Measured properties

compound, source, unit cell
"Sr3Ti2O5F4 (I4/mmm, powder)", measured, "a = 3.906 Å, c = 23.37 Å"
Tl2NaRhF6 (Fm-3m), measured, a = 8.526 Å